Values from experiment

Measurements on V3ZnO8 (Iba2) yield a unit cell of a = 9.908 Å, b = 14.298 Å, c = 8.43 Å, 12.44 Å³ per atom. By experiment, one obtains for Al2NiO4 (Fd-3m, powder) a unit cell of a = 8.048 Å. By experiment, one obtains for SrV3O7 (Pmmn, 175 K) a unit cell of a = 5.291 Å, b = 10.539 Å, c = 5.283 Å, 13.39 Å³ per atom. Measurements on NdLiGe2 (Pnma, 200 K) yield a unit cell of b = 3.936 Å. By experiment, one obtains for K2BeC4O8 (Pnma) a unit cell of a = 13.355 Å, b = 8.917 Å, c = 6.621 Å, 13.14 Å³ per atom. By experiment, one obtains for BaGdCuSe3 (Cmcm, 153 K) a unit cell of a = 4.184 Å. Measurements on Ag2H6C4S2O7F6 (P-1, 173 K) yield a unit cell of 11.77 Å³ per atom. Measurements on Pt0.80Fe0.20 (Fm-3m) yield a unit cell of a = 3.877 Å. By experiment, one obtains for UAgB5O11F (P21/c, 100 K) a unit cell of 11.56 Å³ per atom. Measurements on SrMnGe (P4/nmm, powder) yield a unit cell of a = 4.381 Å. Measurements on Ce6Si4S17 (P-1) yield a unit cell of 23.41 Å³ per atom. By experiment, one obtains for CCl3 (Pnma, 100 K) a unit cell of a = 11.225 Å, b = 10.009 Å, c = 6.337 Å, 22.25 Å³ per atom. Measurements on V4O7 (P-1) yield a unit cell of 9.82 Å³ per atom. By experiment, one obtains for Ca5As3O12F (P-1) a unit cell of 13.46 Å³ per atom. Measurements on U0.5Np0.5Pd3 (P63/mmc, 295 K) yield a unit cell of a = 5.774 Å, c = 9.576 Å. By experiment, one obtains for Fe2PO5 (C2/c) a unit cell of 11.10 Å³ per atom. Measurements on KCuPH2O5 (P21/c) yield a unit cell of 11.99 Å³ per atom. Measurements on LiCaN (Pnma) yield a unit cell of a = 8.471 Å, b = 3.676 Å, c = 5.537 Å. By experiment, one obtains for SrGe (Cmcm) a unit cell of a = 4.808 Å, b = 11.36 Å, c = 4.169 Å. Measurements on HoTaO4 (C2/c, powder) yield a unit cell of c = 5.055 Å. Measurements on Li2MgZrO4 (I41/amd) yield a unit cell of a = 4.195 Å, c = 9.169 Å. By experiment, one obtains for La3Al (Pm-3m, 100 K) a unit cell of a = 5.053 Å. Measurements on Sr2Cu3Br2O4 (I4/mmm) yield a unit cell of a = 5.489 Å, c = 13.306 Å, 18.22 Å³ per atom. Measurements on CaTiF5 (C2/c) yield a unit cell of c = 7.696 Å. Measurements on Cs2PdI2Cl4 (I4/mmm) yield a unit cell of a = 8.146 Å, c = 8.991 Å, 33.15 Å³ per atom. By experiment, one obtains for YClO (P4/nmm) a unit cell of a = 3.903 Å, c = 6.597 Å, 16.75 Å³ per atom. Measurements on LiPPbO4 (Pna21) yield a unit cell of a = 7.969 Å, b = 18.591 Å, c = 4.926 Å, 13.03 Å³ per atom. By experiment, one obtains for Ba2BiSbO6 (R-3) a unit cell of a = 6.059 Å, c = 14.781 Å, 15.66 Å³ per atom. Measurements on BaPt4Ge12 (Im-3, powder, 295 K) yield a unit cell of a = 8.684 Å. By experiment, one obtains for Ce2Te4Cl2O11 (P-1, 100 K) a unit cell of 18.24 Å³ per atom. Measurements on LuAgGa (Imma) yield a unit cell of a = 4.488 Å, b = 6.86 Å, c = 7.762 Å. By experiment, one obtains for C9H9ClN4O (P-1, 293 K) a unit cell of 10.42 Å³ per atom.